Some typical values of the energy gap are 4.14 eV for Sr2ZnTeO6, 0 eV for Sr2MoO4, 1.11 eV for Li3SrMnN3 and 3.17 eV for Sr2NiWO6.